Table 5. Forbidden gap of some solids
Material	Eg (eV)
MgZn3Te4	2.4
MgSiN2	5.6